LuGa5Co is a metal, with no band gap.

For NdGa2, the band gap is zero.

The valence and conduction bands of GaNb4S8 are separated by 0.13 eV.

The band gap of Na2Ga2SiS6 is about 3.93 eV.